CeCrB4 is a metal, with no band gap.

CeIrGe3 is a metal, with no band gap.

CeRu4As12 possesses a band gap of about 0.1 eV.

For Ce7Ni3, the band gap is zero.

Ce5Rh4 is metallic, so its band gap is 0 eV.

Ce2Sn5 is metallic, so its band gap is 0 eV.

CeMo2Si2C is a metallic conductor, and has no band gap.

$E_g$(CsCdCeSe3) = 2.4 eV.

CeCo9Si4 has a band gap of 0 eV. It is a metal.

What is the band gap of CeNiIn4? It has none, as it is a metal.